The energy gap of YGe is 0 eV, as it is metallic.

The energy gap of Ge3Rh5 is 0 eV, as it is metallic.

Li2GeTeO6 has a wider energy gap (4.65 eV) than LiGe2N3 (4.16 eV).

The valence and conduction bands of SrMnGe2O6 are separated by 3.39 eV.

Take the energy gap of BaGe7P12 to be approximately 1.6 eV.

Nb5Ge3 is a metal, with no energy gap.

Another example is Ge38Sb8I8, with an energy gap of 1.16 eV.

The conduction band of Cu1.96Zn0.99Ge0.28Si0.74Se4 lies approximately 1.86 eV above its valence band.

Consider Cu2GeS0.6Se2.4, which has an energy gap of 1.07 eV.